composition	value (experimental) [Å^3]
FeSi (P213, powder, 40 K): Cubic unit-cell volume (4 formula units) at 40 K with 20% of the Fe replaced by Ni; slightly smaller than the 89.6106 Å^3 of undoped FeSi in the same study	89.572